The bandgap of V3N is 0 eV, as it is metallic. What is the bandgap of V3Sb2? It has none, as it is a metal. V4O7 is a narrow-gap material. Its bandgap is about 0.15 eV. CrVO4 is characterized by a bandgap of 2.6 eV. ScV0.5P0.5O4 (E_g = 3.46 eV) is a wide-gap material. V2AsC is a metal (E_g = 0 eV). K2V3O8 has a wider bandgap (0.5 eV) than V6O13 (0.12 eV). LaVSb3 is a metallic conductor, and has no bandgap. V5Si3 is a metallic conductor, and has no bandgap.